composition, source, elastic constant C11 [GPa]
"Nb0.28Mo0.72 (Im-3m, 298 K)", experimental, 414.4